Table 4. Bandgap of some solids
Material	$E_g$ (eV)
La5Cu6.33O4S7	2.0
CuRhO2	1.9
Cu2MgSiS4	3.2
Cu0.8Ag0.2In5S8	1.34
CuNi(CN)4	2.7
LaNi4Cu	0
YbPdCu4	0
Sr2Cu(ClO)2	2.0
CuCl	3.4
Sr2InO3CuSe	1.88